Reported measurements

In the laboratory, YCu (Pnma) shows a unit cell of c = 5.403 Å.
In the laboratory, Ho3Pd1.90In4 (P-6) shows a unit cell of a = 7.682 Å, c = 3.82 Å.
According to lab measurements, Ba3ScInCu2S2O5 (I4/mmm) has a unit cell of a = 4.168 Å.
According to lab measurements, Sr2TmTaO6 (P21/c) has a unit cell of 13.90 Å³ per atom.
In the laboratory, NiF2 (P42/mnm) shows a unit cell of a = 4.65 Å, c = 3.084 Å, 11.11 Å³ per atom.
According to lab measurements, MgH2 (P42/mnm) has a unit cell of a = 4.517 Å, c = 3.021 Å, 10.27 Å³ per atom.
In the laboratory, K2CO3 (P21/c) shows a unit cell of a = 5.64 Å, b = 9.8 Å, c = 6.88 Å.
In the laboratory, TbGa3 (Pm-3m) shows a unit cell of a = 4.285 Å, 19.67 Å³ per atom.
In the laboratory, Cu2SnS3 (F-43m) shows a unit cell of a = 5.43 Å.
According to lab measurements, GdGaO3 (Pnma, 295 K) has a unit cell of b = 7.606 Å.
In the laboratory, Zn0.97Fe0.03O (P63mc, doped, wurtzite) shows a unit cell of a = 3.251 Å, c = 5.209 Å.
In the laboratory, EuH3Pd (Pm-3m) shows a unit cell of a = 3.8 Å, 10.98 Å³ per atom.